| formula | magnetic order, measured |
|---|---|
| Ca2FeCuSO3 (P4/nmm) | antiferromagnetic |
| Al10Fe2U (Cmcm, down to 3 K, by neutron diffraction) | none |
| FeAgO2 (R-3m, an incommensurate elliptical cycloid, by neutron diffraction, at low temperature) | antiferromagnetic |
| Cu2As2O7 (C2/c, down to 2 K, by magnetisation and specific heat, on a single crystal) | antiferromagnetic |
| HoBi (I4/mmm, tetragonally distorted rock-salt, antiferromagnetic) | antiferromagnetic |
| ErPtGe (Pnma, in a collinear pattern that doubles one cell axis, by neutron diffraction, at low temperature) | antiferromagnetic |
| HoNi2P2 (I4/mmm, of the Ho moments, with k = (1/2, 0, 1/2), by neutron diffraction, on a powder, at low temperature, for Ho) | antiferromagnetic |
| K2CuP2O7 (Pnma, down to 2 K, by susceptibility, heat capacity and NMR, on a polycrystal) | none |
| SrMnBi2 (I4/mmm, layered 112-type pnictide) | antiferromagnetic |
| Ni3V2O8 (Cmce, commensurate, with a weak ferromagnetic moment, at 1.6 K, by neutron diffraction, on a powder and a single crystal) | antiferromagnetic |
| Ti2CuS4 (Fd-3m, a Pauli paramagnet) | none |
| HoTiSi (P4/nmm, of the Ho moments, at low temperature, for Ho) | antiferromagnetic |
| UCuPO (P4/nmm, of the U moments, for U) | antiferromagnetic |
| CoP (Pnma, down to liquid-helium temperatures, by magnetic susceptibility) | none |
| Ce2MgSi2 (P4/mbm, with k = (0, 0, 0), at 2 K, by neutron diffraction, on a single crystal) | antiferromagnetic |
| NdCo2B2 (I4/mmm, of the Nd moments, by magnetic measurements, for Nd) | ferromagnetic |